Gap
- DyVO4: 3.72 eV
- MgDy2S4: 2.38 eV
- ZnDy2S4: 3.1 eV
- Lu0.5Dy0.5VO4: 3.64 eV